| Crystal | $E_g$ (eV) |
|---|---|
| LaSb | 0 |
| SbO2 | 3.26 |
| USb2 | 0 |
| HgSb4S8 | 1.68 |